SnS1.7Se0.3
Bandgap: 1.87 eV

Sn₃Th
Bandgap: 0 eV